Measured properties

[measured] Cr2CdSe4 (Fd-3m, 300 K): Slope of the middle F2g Raman mode's frequency (166 cm-1 at 1 bar) with hydrostatic pressure up to 10 GPa at room temperature; positive means that compression stiffens it: value = 2.3 cm-1/GPa
[measured] Zn(GaSe2)2 (I-4, 295 K): Initial slope of the frequency of the second A-symmetry Raman mode (188.4 cm-1) with hydrostatic pressure (not shear), the linear term of a quadratic fit; positive means the mode stiffens on compression: value = 3.38 cm-1/GPa
[measured] C10H8 (P21/c, 295 K): Pressure coefficient dν/dP of the intramolecular Raman mode at 724.7 cm-1 (ambient); positive = stiffens under hydrostatic pressure: value = 4.1 cm-1/GPa
[measured] MgGeO3 (R-3, powder): Linear pressure slope of the Eg Ge-O stretching Raman mode at 615 cm-1 in ilmenite-type MgGeO3, at room temperature in runs up to 22.4 GPa (positive: frequency rises with pressure): value = 3.37 cm-1/GPa
[measured] Al2O3 (R-3c, powder): Pressure slope dω/dP of the Eg Raman mode at 576 cm-1; positive means the frequency rises with pressure: value = 2.76 cm-1/GPa
[measured] SnSb2Te4 (R-3m): A1g(2), linear coefficient: value = 4.6 cm-1/GPa
[measured] ZnCr2Se4 (Fd-3m, 295 K): pressure coefficient of the highest infrared-active TO phonon: value = 3.68 cm-1/GPa
[measured] CdAl2S4 (I-4, 295 K): Linear pressure coefficient dω/dP at zero pressure (quadratic fit) of the E(LO) Raman mode at 263.6 cm-1; positive means it stiffens under hydrostatic compression: value = 4.83 cm-1/GPa
[measured] Zn(GaSe2)2 (I-4, 295 K): Initial slope of the frequency of the highest A-symmetry Raman mode (207.9 cm-1) with hydrostatic pressure (not shear), the linear term of a quadratic fit; positive means the mode stiffens on compression: value = 3.03 cm-1/GPa
[measured] Ni(HO)2 (P-3m1): Linear pressure slope dω/dP of the infrared-active A2u antisymmetric O-H stretching mode of β-Ni(OH)2, up to 25 GPa; negative means the mode softens under compression: value = -0.7 cm-1/GPa
[measured] V4GaS8 (F-43m, 295 K): Shift of the 330 cm-1 E Raman mode of cubic GaV4S8 per GPa of hydrostatic pressure (not uniaxial stress); positive means it stiffens on compression: value = 4.1 cm-1/GPa
[measured] GeO2 (P3221, powder): Pressure slope of the frequency of the 122 cm-1 E Raman mode of quartz-type GeO2 (positive = stiffens under compression): value = 3.7 cm-1/GPa
[measured] Sb2S3 (Pnma, powder, 295 K): Linear coefficient, at zero pressure, of the frequency of the highest Raman mode seen (312 cm-1, tentatively B2g) under hydrostatic pressure (not uniaxial stress); positive means stiffening on compression: value = 1.9 cm-1/GPa
[measured] Zn0.71Mn0.29Se (F-43m, zinc blende, 298 K): LO, linear term at zero pressure: value = 2.91 cm-1/GPa
[measured] Bi2Te3 (R-3m, alpha, rhombohedral tetradymite, 300 K): Eg(2), at room pressure: value = 3.49 cm-1/GPa
[measured] BaO2 (I4/mmm, powder, 295 K): pressure coefficient of the A1g (O-O stretching) Raman mode at zero pressure: value = 4.9 cm-1/GPa
[measured] La2O3 (P-3m1): Linear pressure coefficient dω/dP of the low-frequency Eg Raman mode (104 cm-1 at zero pressure) of A-type La2O3; positive means the mode stiffens under compression: value = 0.9 cm-1/GPa
[measured] Al2O3 (R-3c, powder): Pressure slope of the Eg Raman mode at 576.4 cm-1 in corundum; positive means the frequency rises under hydrostatic compression: value = 2.76 cm-1/GPa
[measured] Ga2S3 (Cc, powder): Zero-pressure slope with hydrostatic pressure of the highest observed TO Raman mode, A'(13) at 407 cm-1 (linear term of a quadratic fit; positive means it stiffens on compression): value = 3.2 cm-1/GPa
[measured] Cs3Sb2Br9 (P-3m1, powder): Slope of the lowest Raman mode (Eg, 30.2 cm-1 at ambient pressure) with hydrostatic pressure, not uniaxial stress, from 0 to 3 GPa; positive means the frequency rises on compression: value = 2.4 cm-1/GPa
[measured] LiCrO2 (R-3m, 295 K): Initial shift of the Raman-active A1g phonon (588.7 cm-1 at zero pressure, oxygen moving along c) per GPa of hydrostatic compression, not uniaxial stress; linear term of a quadratic fit at room temperature, positive means the mode stiffens under pressure: value = 4.1 cm-1/GPa
[measured] GeO2 (P3221, powder): Pressure slope of the frequency of the strong 442 cm-1 A1 Raman mode of quartz-type GeO2 (positive = stiffens under compression): value = 9.1 cm-1/GPa
[measured] TiO2 (P42/mnm, doped, rutile, 10 K): O-H stretch of interstitial H+, uniaxial stress tensor component perpendicular to the O-H bond: value = 60 cm-1/GPa
[measured] CdAl2S4 (I-4): Linear pressure coefficient dω/dP at zero pressure (quadratic fit) shared by the highest longitudinal optical Raman modes, B(LO) at 497 and E(LO) at 500 cm-1; positive means they stiffen under hydrostatic compression: value = 5.75 cm-1/GPa